E_g(BaTaO2N) = 1.8 eV.

Y2O2S possesses a band gap of around 4.7 eV.

AgIn0.95Sn0.05O2's band gap is 2.05 eV.

The conduction band of CaIrO3 lies around 0.34 eV above its valence band.

LaO is a metal, with no band gap.

The band gap in Ti0.99Sn0.01O2 amounts to approximately 3.32 eV.

Bi3O4Cl and Pr2O3 have band gaps of 2.8 and 3.8 eV, respectively.

Lu3Ga5O12 (E_g = 5.53 eV) is an insulator.

How wide is the band gap in CdSiO3? It's 5.1 eV.